Table 9. Band gap of some solids
Material	E_g (eV)
ZnHg₃S₂Cl₄	2.65
Cu₂ZnSiSe₄	2.2
Sr2Ni0.4Zn0.6TeO6	3.86
CeZn₃P₃	0.37
Cu1.97Zn0.98Ge0.09Si0.93Se4	2.04
Zn₂Mo₃O₈	1.9
CuZn	0
Sr₂ZnO₂Cl₂	3.66
Zn0.92Cd0.08Se	2.61
Zn₄B₆O₁₂Se	4.42